Band gap
- Y6Ge2.5S14: 1.71 eV
- SrGeO3 (Pm-3m): 2.7 eV
- Cu2.09Zn1.06Ge0.95Se4: 1.31 eV
- Ge0.825Sn0.175: 0.38 eV